| Material | Eg (eV) |
|---|---|
| lanthanum dicarbide | 0 |
| Nb₂CS₂ | 0 |
| C₂₆H₁₆ | 1.4 |
| NbC0.5 | 0 |
| Zr₃Al₃C₅ | 0 |
| potassium graphitide (KC₈) | 0 |
| diyttrium carbide (Y₂C) | 0 |
| U₂PtC₂ | 0 |
| B4.3C | 2.09 |
| diyttrium tricarbide | 0 |